Rhodium diselenide (RhSe2) possesses a bandgap of approximately 0.6 eV.

What is the bandgap of zirconium diselenide (ZrSe2)? It is 1.2 eV.

Re6Se8Cl2's bandgap is 1.58 eV.

Palladium diselenide is known to have a bandgap of 0.4 eV.

The accepted value for the bandgap of Sr0.25Pb1.75GeSe4 is around 1.45 eV.

For Sr2InO3CuSe, $E_g$ = 1.88 eV.

Take the bandgap of La2Co2Se2O3 to be 1.4 eV.

It takes around 2.14 eV to lift an electron across the bandgap of NbCu3Se4.

$E_g$(Ag8SnSe6) = 0.82 eV.

The valence and conduction bands of lanthanum(III) selenide (La2Se3) are separated by 2.3 eV.